Values from experiment

Task: give the experimental result for DyCoO3 (Pnma, of the Dy moments, by neutron diffraction, on a powder, for Dy).
Answer: Néel temperature 3.6 K

Task: give the experimental result for Sr2CuO3 (Immm, by neutron diffraction, on a single crystal).
Answer: Néel temperature 5.4 K

Task: give the experimental result for CrBiO3 (C2/c).
Answer: Néel temperature 109 K

Task: give the experimental result for Ba2CoS3 (Pnma, by susceptibility and heat capacity, on a polycrystal).
Answer: Néel temperature 46 K

Task: give the experimental result for GdPd3 (Pm-3m, by magnetic susceptibility, on a polycrystal).
Answer: Néel temperature 6.5 K